Consider RbCuZrSe3, which has a band gap of 0.95 eV. The band gap in EuCdGeSe4 amounts to 2.25 eV. Cu3NbS3.2Se0.8 has a band gap of 2.43 eV. The accepted value for the band gap of Sn2SbS1.5Se0.5I3 is around 1.55 eV.